| Compound | Band gap (eV) |
|---|---|
| KHg | 0 |
| HgMg3 | 0 |
| mercury indium selenide (HgIn2Se4) | 1.45 |
| Hg3In2Te6 | 0.72 |